What is the gap of CeIrGe3? It has none, as it is a metal.

IrMn3 is metallic, so its gap is 0 eV.

Ir has no gap: it is a metal.

CeIrSi3 is a metal ($E_g$ = 0 eV).